Band-gap energy
- ScV0.2P0.8O4: 4.18 eV
- SrNb2V2O11: 2.01 eV
- V3Re: 0 eV
- PbVO3Cl: 2.25 eV